Table 5. Band gap of some solids
Material	$E_g$ (eV)
Ba2YTaO6	4.6
YSi	0
Y6Ge2.5S14	1.71
Ba3Y4O9	5.59
MgY2S4	2.38
Y2Fe14B	0